Ga2Mo2C
Band gap: 0 eV

AgGaSiSe4
Band gap: 2.63 eV

Zn0.5Mg0.5Ga2O4
Band gap: 4.75 eV

GaN
Band gap: 3.4 eV

Co2MnGa
Band gap: 0 eV

Cu1.10Ga1.09Ge0.91S4
Band gap: 2.49 eV

RuGa2
Band gap: 0.42 eV

CuGa0.95In0.05S2
Band gap: 2.41 eV

(Al0.17Ga0.83)2O3
Band gap: 4.98 eV

UNi2Ga
Band gap: 0 eV